Table 8. Gap of some solids
Material	$E_g$ (eV)
Ba2As1.25Bi0.75Se5	1.37
Tl₂SiSe₃	2.1
Mg(ScSe₂)₂	2.3
stannic selenide	1.0